Some typical values of the forbidden gap are 1.88 eV for Sr2InO3CuSe, 2.7 eV for Cd0.56Mg0.44Se, 1.6 eV for In4SnSe4, 4.84 eV for RbH3(SeO3)2, 0.9 eV for Ag3AuSe2, 2.65 eV for Zn0.12Mn0.88Ga2Se4, 2.2 eV for NaK3Sn3Se8, 2.22 eV for Rb3AuP2Se8, 2.13 eV for scandium(III) selenide and 1.58 eV for AgInGeSe4.